Pd₃Te
Energy gap: 0 eV

BaPd(IO₃)₄
Energy gap: 1.97 eV

Y₃Pd
Energy gap: 0 eV

PdTh₂
Energy gap: 0 eV

BiPdTe
Energy gap: 0 eV

PdP₂
Energy gap: 0.65 eV